Table 1. Bandgap of some solids
Material	Eg (eV)
LiCl	9.4
Cs2LiYCl6	7.5
HgCl2	4.4
Ce3Cl(SiS4)2	2.77
PbBiO2Cl	2.55
CsEuCl3	2.91
DyOCl	5.72
AgCl	3.2
CsSnBr2Cl	2.1
Hg3Te2Cl2	2.63